| Crystal | E_g (eV) |
|---|---|
| palladium disulfide | 0.7 |
| Pb₂Pd | 0 |
| Pd₃P | 0 |
| SrPd₃O₄ | 0.22 |
| Ta₃Pd₃Te₁₄ | 0 |
| Li₂PdO₃ | 2.29 |
| ErPdSb | 0.28 |
| Pd₃Bi₂Se₂ | 0 |
| La₇Pd₃ | 0 |
| Bi₂Pd(SeO₃)₄ | 2.06 |